How wide is the band gap in IrSe2? It's 1.0 eV.

Y3Ir is a metal (E_g = 0 eV).

UIr3B2 is a metal (E_g = 0 eV).

The band gap of Ca3Ir4Ge13 is 0 eV, as it is metallic.